For BiOF, E_g = 3.6 eV.

The accepted value for the band gap of BaBiClO2 is 3.71 eV.

The band gap of PtBiTe is 0 eV, as it is metallic.

The band gap of AgBi(PSe3)2 is 1.4 eV.

With a band gap of 1.88 eV, BiSBr is a semiconductor.

For Nb3Bi, the band gap is zero.